## Bi2Se3 (C2/m, powder): Lattice constant c of monoclinic C2/m beta-Bi2Se3 under a pressure of 13.5 GPa at room temperature (cell with beta = 88.31 degrees)
Measured results
value: 8.471 A